lithium bismuthate
Gap: 1.63 eV

Bi₁₂TiO₂₀
Gap: 3.1 eV

BiNi
Gap: 0 eV

ZnBi₂O₆
Gap: 1.8 eV

LiBi₄Nb₃O₁₄
Gap: 3.0 eV

ErV₂BiO₈
Gap: 2.63 eV